| Compound | E_g (eV) |
|---|---|
| Rb3Na(MoO4)2 | 4.84 |
| MoRh2 | 0 |
| Ga2Mo2C | 0 |
| Mo6S3Br6 | 1.64 |
| TlMo6O17 | 0 |
| Mo3Ge | 0 |
| Sr2MgMoO6 | 2.7 |
| CdMo6S8 | 0 |
| La2MoO6 | 3.65 |
| Rb2Ba(MoO4)2 | 4.4 |